Consider YInO3, which has a band gap of 3.8 eV. YPtSb has a band gap of 0.16 eV.